Some typical values of the bandgap are 1.5 eV for Pb9Sb8S21 and 0.59 eV for Ba2Mn2Sb2O.